Measured properties

## Nd2Zr2O7 (Fd-3m, powder, cubic pyrochlore, for Nd)
Measured results
ordered moment: 0.8 μB

## CeNi0.8Bi2 (P4/nmm, powder, tetragonal ZrCuSiAs-type, for Ce, 2.9 K)
Measured results
ordered moment: 1.43 μB

## LaFe2AsN (Cmcm, powder, for Fe, 300 K)
Measured results
ordered moment: 1.7 μB

## TbMnSi (Pnma, at 2 K, by neutron diffraction, on a powder, for Tb)
Measured results
ordered moment: 8.63 μB

## La2Co3 (Cmce, powder, for Co)
Measured results
ordered moment: 0.35 μB

## CeVGe3 (P63/mmc, for Ce, 2.7 K)
Measured results
ordered moment: 0.49 μB

## Mn2.85Ga1.15 (I4/mmm, for Mn)
Measured results
ordered moment: 2.8 μB

## Sr4LaPr(FeO3)6 (C2/c, for Fe, 5 K)
Measured results
ordered moment: 3.53 μB

## Co2B (I4/mcm, tetragonal CuAl2-type, for Co)
Measured results
ordered moment: 0.8 μB

## LuFe2 (Fd-3m, C15 cubic Laves, for Fe)
Measured results
ordered moment: 1.7 μB

## MnCuSb (F-43m, powder, for Mn, 10 K)
Measured results
ordered moment: 3.4 μB

## TmMnO3 (Pnma, at 2 K, by neutron diffraction, on a powder, for Mn)
Measured results
ordered moment: 3.75 μB

## MnGeRu2 (Fm-3m, for Mn)
Measured results
ordered moment: 3.8 μB

## KMnSb (P4/nmm, powder, for Mn, 11 K)
Measured results
ordered moment: 4.1 μB

## Co4N (Pm-3m, film, for Co, 300 K)
Measured results
ordered moment: 1.48 μB

## Co4Nb2O9 (P-3c1, trigonal, for Co)
Measured results
ordered moment: 2.52 μB

## CaFeAsF (Cmme, powder, orthorhombic antiferromagnetic, for Fe)
Measured results
ordered moment: 0.49 μB

## MnCoGe (P63/mmc, hexagonal Ni2In-type, for Mn)
Measured results
ordered moment: 2.4 μB

## YTiO3 (Pnma, powder, for Ti, 2 K)
Measured results
ordered moment: 0.753 μB

## LiCrGe2O6 (P21/c, powder, monoclinic pyroxene, low-temperature, for Cr)
Measured results
ordered moment: 2.33 μB

## Co0.75Mn0.25 (Fm-3m, for Co)
Measured results
ordered moment: 0.6 μB

## Tb2Ni2In (Cmmm, powder, orthorhombic Mn2AlB2-type, for Tb, 1.55 K)
Measured results
ordered moment: 8.65 μB

## Ca2NiWO6 (P21/c, at 10 K, by neutron diffraction, on a powder, for Ni)
Measured results
ordered moment: 1.94 μB

## SrMn0.9Cu0.1Sb2 (Pnma, doped, orthorhombic Pnma, for Mn)
Measured results
ordered moment: 4 μB

## HoMo6S8 (R-3, for Ho)
Measured results
ordered moment: 9.1 μB

## MnNi3 (Pm-3m, for Ni)
Measured results
ordered moment: 0.3 μB

## Sr2CoTeO6 (P21/c, at 2.9 K, by neutron diffraction, on a powder, for Co)
Measured results
ordered moment: 2.15 μB

## Sc(FeGe)6 (P6/mmm, powder, for Fe, 2 K)
Measured results
ordered moment: 1.52 μB

## CeInCu2 (Fm-3m, for Ce)
Measured results
ordered moment: 0.4 μB

## FeBr3 (R-3, for Fe, 4.8 K)
Measured results
ordered moment: 4.9 μB

## BaHo2O4 (Pnma, on the one Ho site of two that orders, at 0.2 K, by neutron diffraction, on a powder, for Ho)
Measured results
ordered moment: 6.2 μB

## SmFeAsO (Cmme, ZrCuSiAs-type (1111), for Sm)
Measured results
ordered moment: 0.6 μB